Laboratory data

Al (Fm-3m, polycrystal, 295 K): ratio of a polycrystal's electrical resistance at a nearly hydrostatic pressure of 10,000 kgf/cm2 (0.98 GPa) to that at 1 atm, at room temperature, not corrected for the change of the sample's dimensions by measurement -> value 0.959 1
Mn5Si3 (P63/mcm, powder, 300 K): Fraction of the 6g metal sites occupied by Fe in Mn4FeSi3 (20% of Mn replaced by Fe; a random distribution would give 0.2) by measurement -> value 0.036 1
GeRh (Pnma, polycrystal, the setting): Fractional coordinate u of Ge on site 4a (u,u,u) in RhGe after the change from Pnma to the B20 (P2_13) structure, at room temperature and ambient pressure, in the setting where Rh has u near 0.13 by measurement -> value 0.83368 1
SnO2 (P42/mnm, film): Ratio of the expansion along c to the biaxial compression in the (001) plane (relative strains, given as a magnitude: c grows by 0.67% per 1% of in-plane compression), from a linear fit over films compressed by up to about 0.6% by measurement -> value 0.67 1
Ni3S4 (Fd-3m, powder): Sulfur positional parameter x (fractional; 0.25 is ideal cubic close packing) of the spinel CoNi2S4, which is Ni3S4 with Co replacing half of the octahedral Ni; the value itself, not a shift by measurement -> value 0.2591 1
Sb7Mo3 (Im-3m, polycrystal, 293 K): Pressure derivative of the bulk modulus, K0' = dK/dP at zero pressure, of cubic Mo3Sb7 at room temperature, from a Birch-Murnaghan fit (K0 = 126.4 GPa) of cell volume against pressure up to 13.6 GPa; positive means the crystal stiffens under compression by measurement -> value 6.2 1
Te2Br (Pnma, 293 K): Fraction of the Br site with the shorter Te-halogen bonds (Br1) occupied by I in Te2Br0.65I0.35, where I replaces Br (not Te); the fraction on the other Br site (Br2) is 0.215 by measurement -> value 0.472 1
Si(Bi3O5)4 (I23, powder): Pressure derivative of the bulk modulus of Bi12SiO20, B' = dB/dP (positive means stiffening under compression), from a third-order Birch-Murnaghan fit below 15 GPa with B0 = 63 GPa by measurement -> value 6.6 1
TiO2 (P42/mnm, film): Low-frequency relative permittivity of a polycrystalline TiO2 film wholly in the anatase phase (0% rutile); the value itself, not a difference, and it rises as the film converts to rutile by measurement -> value 40 1
Sr(FeAs)2 (I4/mmm, 295 K): Nearly constant axial ratio c/a of collapsed tetragonal SrFe2As2 between 11 and 16 GPa at room temperature, down from 3.15 at ambient pressure (a = 3.9256 A, c = 12.379 A) by measurement -> value 2.65 1
BaTiO3 (P63/mmc, 32 K): Static relative permittivity of BaTiO3 in the rhombohedral (R3m) perovskite phase at 32 K, rather than the hexagonal polymorph; approximate, field in the ab plane of the room-temperature tetragonal crystal (an absolute value, not a difference) by measurement -> value 72 1
Bi2Te3 (R-3m, alpha, rhombohedral tetradymite): B0' at room pressure, below the electronic topological transition by measurement -> value 10.1 1
MgTe (P63mc, film): Elastic-constant ratio 2*c12/c11 of MgTe in the zinc-blende structure (instead of wurtzite); the ratio itself, not a difference by measurement -> value 1.06 1
RbTaO3 (Amm2, powder): Relative permittivity of the tetragonal P4mm perovskite phase on its plateau at 100-200 K, 1 MHz (approximate; the orthorhombic Amm2 phase of the same ceramic gives 200 at 5 K) by measurement -> value 700 1
GaSb (F-43m, 298 K): Hydrostatic pressure derivative dc12/dP of the adiabatic elastic constant c12 of zinc-blende GaSb, to 2 kbar at 25 degC; positive means stiffening under compression by measurement -> value 4.64 1
RbEuFe4As4 (P4/mmm, powder, tetragonal 1144 type, 300 K): B0', third-order Birch-Murnaghan fit of low-pressure tetragonal phase by measurement -> value 4.1 1
Si (Fd-3m, 295 K): elastoresistivity coefficient m12 (relative change of the resistivity along [100] per unit of tensile strain along [010], with the other strains zero; positive means that it rises) of n-type silicon, at room temperature by measurement -> value 58 1
BaLiF3 (Pm-3m): Pressure derivative B0' = dB/dP of the bulk modulus of cubic BaLiF3 (positive: it stiffens under compression), from the measured pressure-volume curve up to about 50 GPa, with B0 = 75.9 GPa by measurement -> value 5.35 1
Ca3Al2Si3O12 (Ia-3d, ceramic, cubic garnet, 300 K): isothermal KT0', 3rd order Birch-Murnaghan with KT0 fixed at 166.5 GPa by measurement -> value 4.9 1
CrOCl (Pmmn, orthorhombic FeOCl-type layered ambient phase): K0' from Vinet equation of state fit to unit-cell volumes of the ambient phase up to 13 GPa by measurement -> value 9.5 1
LaGaO3 (R-3c, 438 K): EPR g factor, field along the threefold axis, of isolated trace Gd3+ (S = 7/2) on the La site of rhombohedral LaGaO3 at 438 K; uncertainty 0.001 by measurement -> value 1.991 1
CrB2 (P6/mmm): Measured axial ratio c/a of CrB2 compressed to about 100 GPa (the ratio itself, not a change; it is above 1 at ambient pressure and falls with pressure) by measurement -> value 0.96 1
SiO2 (P3221): Exponent q of the thermodynamic Grüneisen parameter γ of quartz under hydrostatic compression to 36 kbar, with γ ∝ density^(-q); positive q means that γ falls as pressure rises by measurement -> value 2 1
ZnSnP2 (I-42d, powder): Average phosphorus position parameter u (0.25 = undisplaced) of partly disordered ZnSnP2, with refined Zn/Sn long-range order parameter 0.489 (25.5% antisite occupancy); up from 0.234 at order parameter 0.968 by measurement -> value 0.248 1